With a band gap of 3.0 eV, Cs2In2Cl6 is a semiconductor. The band gap in Hg4BiSe2Cl5 amounts to 2.53 eV. Caesium chloride (CsCl) has a 8.3 eV band gap. Consider Cs2SnCl5.77Br0.23, which has a band gap of approximately 4.63 eV. Potassium tetrachloropalladate(II) (K2PdCl4)'s band gap is about 1.83 eV. The conduction band of Cs2SnI0.43Cl5.57 lies around 3.32 eV above its valence band. The accepted value for the band gap of Cd4P2Cl3 is 2.21 eV. Ba2B5O9Cl has a wider band gap (6.56 eV) than Cs2WO1.3Cl4.7 (1.35 eV). For Cs4MnSb2Cl12, E_g = 2.98 eV.